$E_g$(C18H42Bi2I9N3) = 2.02 eV.

The conduction band of Bi2ClIO2 lies around 1.86 eV above its valence band.

The accepted value for the bandgap of TlI is about 2.8 eV.

NbI5 is a semiconductor with a bandgap of 1.0 eV.

IrI3 has a wider bandgap (1.49 eV) than CsNiI3 (1.47 eV).

AsI3 is a semiconductor. Its bandgap is 2.08 eV.

I ($E_g$ = 1.3 eV) is a semiconductor.

Sc(IO3)3 is a wide-gap material. Its bandgap is 4.52 eV.

Consider Zn(IO3)2, which has a bandgap of about 3.9 eV.